Forbidden gap
- Sc3Rh: 0 eV
- ScCuCa0.01O2: 3.91 eV
- ScPt2: 0 eV
- ScNi2B2C: 0 eV
- ScV0.6P0.4O4: 3.2 eV
- ScS: 0 eV